Reported measurements

- HfC (Fm-3m, powder, 2023 K): Solubility limit of oxygen in rock-salt HfC at 1750 °C: the largest fraction x of C sites taken by O in HfC1-xOx made by carbothermal reduction, 0.11 ± 0.03 (HfC0.89O0.11): value (measured) 0.11 O fraction x in HfC1-xOx